Band gap
- cerium vanadate (CeVO₄): 1.8 eV
- YGG: 6.6 eV
- SrBi₂O₆: 1.93 eV
- LaMg0.6667Ta0.3333O3: 4.6 eV
- disilver chromate (Ag₂CrO₄): 1.8 eV
- In₂O₃(ZnO)₃: 2.6 eV
- Ca0.95Mn0.05MoO4: 3.76 eV
- YSO: 6.69 eV
- Sr₂ZnTeO₆: 4.14 eV
- strontium magnesium molybdate: 2.7 eV